Values from experiment

Q: What longitudinal speed of sound has been measured for Al2O3 (R-3c, 295 K)?
A: 11 km/s.

Q: What longitudinal speed of sound has been measured for SrAgSb (P63/mmc, polycrystal, 295 K)?
A: 3.8 km/s.

Q: What longitudinal speed of sound has been measured for In4Se3 (Pnnm, polycrystal)?
A: 3.1 km/s.

Task: give the experimental result for Cu3SbSe4 (I-42m, at room temperature, on a polycrystal of 96.6% density).
Answer: longitudinal speed of sound 4 km/s

Q: What longitudinal speed of sound has been measured for Ti3SiC2 (P63/mmc, polycrystal)?
A: 9.1 km/s.

Q: What longitudinal speed of sound has been measured for Cu3SbSe4 (I-42m, polycrystal, 96.6% dense, 295 K)?
A: 4 km/s.

Q: What longitudinal speed of sound has been measured for Pr (P63/mmc)?
A: 2.7 km/s.

Task: give the experimental result for CuFeS2 (I-42d, ceramic, tetragonal chalcopyrite, 300 K).
Answer: longitudinal speed of sound 4.7 km/s

Task: give the experimental result for Mg (P63/mmc).
Answer: longitudinal speed of sound 5.7 km/s

Q: What longitudinal speed of sound has been measured for YAlO3 (Pnma, at room temperature, from the elastic moduli and density)?
A: 8.1 km/s.

Q: What longitudinal speed of sound has been measured for AgBiSe2 (Fm-3m)?
A: 2.9 km/s.

Q: What longitudinal speed of sound has been measured for Mg3Al2Si3O12 (Ia-3d, from the bulk and shear moduli)?
A: 9.1 km/s.

Q: What longitudinal speed of sound has been measured for Cu2Ga0.1Ge0.9Se3 (Imm2, 295 K)?
A: 3.5 km/s.

Task: give the experimental result for AlN (P63mc).
Answer: longitudinal speed of sound 11 km/s